La4Se3O4
Bandgap: 1.89 eV

La5Cu6O4S7
Bandgap: 2.0 eV

LaPd3
Bandgap: 0 eV

Sr0.95La0.05TiO3
Bandgap: 3.02 eV